Another example is La₄InSbS₉, with a bandgap of 2.07 eV. Ca₃AlSb₃ has a 0.65 eV bandgap. Another example is Li₃Sb (hexagonal), with a bandgap of 1.0 eV. BiSbYO₄Cl and Sb₄Br₂O₅ have bandgaps of 2.35 and 3.4 eV, respectively. For Sb0.4Bi0.6SeI, the bandgap is about 1.34 eV.